Consider LiZnAs, which has a band gap of about 1.51 eV. The band gap in LiNb0.25Ta0.75O3 amounts to around 4.18 eV. Li2SnS3 has a 2.38 eV band gap. For LiLa3GeS7, $E_g$ = 3.02 eV.